Some typical values of the bandgap are 0 eV for YIn₃, 2.07 eV for La₄InSbS₉, 1.1 eV for AgIn₅Se₈, 1.98 eV for CaIn₂S₄, 0 eV for CePtIn, 0 eV for LaRhIn₅, 4.0 eV for LiInO₂, 1.89 eV for Ga0.85In0.15Se, 2.05 eV for AgIn0.95Sn0.05O2 and 1.55 eV for Ag₂In₂GeSe₆.